It takes around 2.06 eV to lift an electron across the band gap of CuAlTe2. Eg(ZnS0.5Te0.5) = 2.36 eV. What is the band gap of TiTe2? It has none, as it is a metal. BiTeBr is a semiconductor whose band gap is 0.62 eV.